K2Cu2ThS4
Band gap: 2.17 eV

PbTe0.55Se0.35S0.1
Band gap: 0.32 eV

Ho3GaS6
Band gap: 3.03 eV

Gd2S3
Band gap: 2.55 eV

Na2Ga2SiS6
Band gap: 3.93 eV

Ag2SO4
Band gap: 3.86 eV

In2S3
Band gap: 2.0 eV

HfS1.6Se0.4
Band gap: 1.73 eV

Cu2GeS2.4Se0.6
Band gap: 1.57 eV

BaBiBS4
Band gap: 2.34 eV